Consider Ca6As1.01Sb0.99N2, which has a bandgap of 1.5 eV.

The bandgap is 1.7 eV in ZnSiAs2, against 0.9 eV in ZnAs.

For AgAsS2, the bandgap is approximately 2.08 eV.

CeNiAsO is a metal ($E_g$ = 0 eV).

CoAs is metallic, so its bandgap is 0 eV.

In3As2P's bandgap is 0.7 eV.

For BAs, the bandgap is 1.82 eV.

RhAsS is characterized by a bandgap of 1.2 eV.

The valence and conduction bands of In0.91Ga0.09As are separated by 0.47 eV.